| Compound | Band gap (eV) |
|---|---|
| CoGa2O4 | 3.55 |
| Sr5Nb4O15 | 4.04 |
| Ga1.8In0.2O3 | 4.36 |
| TeO2 | 3.8 |